What is the band gap of Nd4(GeS4)3? It is around 2.62 eV.

Sr1.31Pb0.69GeSe4 possesses a band gap of approximately 1.65 eV.

Eu3Ag2Ge2Se8 and La4Ge3S6O6 have band gaps of 2.0 and 3.67 eV, respectively.